For Ba2Cd(BO2)6, Eg = 4.59 eV. Eg(ZnCd3O4) = 2.8 eV. Cd0.9432Zn0.0568Te possesses a band gap of about 1.55 eV. The band gap is 2.66 eV in Zn0.97Cd0.03Se, against 1.43 eV in Cd5Te4Se. Cd4P2Cl3 (Eg = 2.21 eV) is a semiconductor.